Experimental results

Co2MnSi (Fm-3m, from 5 to 400 K, from magnetisation by Bloch's law, on a single crystal) by measurement -> spin stiffness 466 meV Å²
SrRuO3 (Pnma, at 10 K, by inelastic neutron scattering, on coaligned single crystals) by measurement -> spin stiffness 94 meV Å²